BaRu4Sb12 is a metal (E_g = 0 eV). The conduction band of Al2Ru lies 0.3 eV above its valence band.